Reported measurements

Experiments find that YbC2 (I4/mmm) has a unit cell of a = 3.637 Å, c = 6.109 Å.

Experiment gives Mg5NbB3O12 (Pnma) a unit cell of a = 9.368 Å, b = 9.434 Å, c = 9.338 Å, 9.83 Å³ per atom.